| Crystal | Band gap (eV) |
|---|---|
| Pb₃Th | 0 |
| RhSi₃Th | 0 |
| Th | 0 |
| Pt₃Th₇ | 0 |
| ThO₂ | 5.75 |
| ThTl₃ | 0 |
| AuTh₂ | 0 |
| Fe₃Th₇ | 0 |
| ThIr | 0 |
| Ir₅Th | 0 |